The band gap is 2.06 eV for Y4GaSbS9, 0 eV for GaV, 4.15 eV for LiGaS2 and 1.92 eV for Ga0.90In0.10Se.